GeBi4Te7 is known to have a band gap of 0.21 eV. Bi4Ti3O12 has a band gap of 3.1 eV. Bi2Se3 and Ba2TbBiO6 have band gaps of 0.27 and 0.92 eV, respectively.